| Material | Bandgap (eV) |
|---|---|
| Cs3Sb2Br9 | 2.36 |
| Ga0.917In0.083As0.079Sb0.921 | 0.62 |